Some typical values of the band gap are 4.74 eV for Ni3(PO4)2, 1.69 eV for CeV2BiO8, 4.1 eV for Li2WO4 and 3.38 eV for Ag2MoO4.